Experimental results

- LaNbO4 (C2/c, polycrystal, 96% dense): Unit-cell volume (4 formula units) of monoclinic LaNbO4 with 20% of Nb replaced by As, at room temperature (undoped: 332.79 A^3): value (experimental) 333.4 A^3
- MoO3 (Pnma): Unit-cell volume (two formula units) of the monoclinic P21/m phase of MoO3, about 1% less per formula unit than that of ordinary Pnma alpha-MoO3 (3.9628 x 13.855 x 3.6964 A for four formula units): value (experimental) 100.47 A^3
- Ba(NiAs)2 (I4/mmm, 300 K): Volume of the tetragonal unit cell (two formula units) at 300 K with P replacing 13% of the As in BaNi2As2, the solubility limit; it falls monotonically from 199.9 A^3 in the undoped crystal: value (experimental) 198.1 A^3
- HfO2 (P21/c, powder): Monoclinic unit-cell volume (four formula units) of HfO2 doped with a nominal 1 mol% Ta, at ambient conditions. It is reported as nearly unchanged by Ta up to this level. The ceramic also holds about 7% Zr impurity: value (experimental) 138.04 A^3